Bandgap
- Ge0.825Sn0.175: 0.38 eV
- tin(IV) oxide (SnO2): 3.6 eV
- K2HgSnSe4: 2.01 eV
- Cs2SnI3Br3: 1.43 eV
- SnS1.88Se0.12: 2.01 eV
- Rb2Sn4S9: 2.56 eV
- RbSn2Br5: 3.08 eV
- SrZnSnS4: 2.83 eV
- Mn3Sn: 0 eV
- K2Ag2Sn2S6: 2.43 eV